NbP
Band gap: 0 eV

CeFe4P12
Band gap: 0.13 eV